Values from experiment

GdCoNi4 (P6/mmm) | lab-measured | unit cell a = 4.92 Å, c = 3.97 Å